Forbidden gap
- TlDyP2Se6: 2.03 eV
- PbBi2Se4: 0.32 eV
- Ga0.4In1.6Se3: 2.04 eV
- Sr2ZnCu2(SeO)2: 2.16 eV
- Li0.2Na0.8AsSe2: 1.57 eV
- RhSe3: 0.7 eV
- SnS0.1Se0.9: 0.86 eV
- LiIn2CuSe4: 1.5 eV
- SnSe0.7Te0.3: 0.64 eV
- In1.2Ga0.8HgSe4: 1.79 eV